The gap of Ca₂Pb is 0.46 eV. Pb₃Nb₄O₁₃'s gap is around 2.95 eV. Sr1.3Pb0.7GeSe4 possesses a gap of 1.65 eV. Going from PbTb₂Te₄ to CsPb2Cl3.57Br1.43, the gap rises from 0.49 eV to 4.1 eV. What is the gap of PbIn₆Te₁₀? It is 1.08 eV. PbBi₂Se₄ is a narrow-gap material whose gap is 0.32 eV. The conduction band of KPb₂Br₅ lies approximately 4.12 eV above its valence band. Cs₂PbI₂Cl₂ is a wide-gap material whose gap is around 3.04 eV. The gap in Ca₂PbO₄ amounts to 2.94 eV.